Nb3Se4 is a metallic conductor, and has no band gap. Aluminium selenide is characterized by a band gap of 3.1 eV. It takes approximately 1.79 eV to lift an electron across the band gap of SnS1.62Se0.38. Cd0.37Zn0.63Se is a semiconductor whose band gap is around 2.23 eV.